How wide is the energy gap in KTaO3 (perovskite)? It's around 3.57 eV. For TaIrGe, the energy gap is approximately 1.64 eV. LiNb0.94Ta0.06O3 has a 3.87 eV energy gap. The energy gap of Ta3Pd3Te14 is 0 eV, as it is metallic.